Take the band gap of LaZnAsO to be around 1.5 eV.

The accepted value for the band gap of Sr2ZnSn2OS6 is about 3.52 eV.

Cu2ZnGeS4 (orthorhombic) has a band gap of 2.1 eV.

Zinc monoarsenide has a 0.9 eV band gap.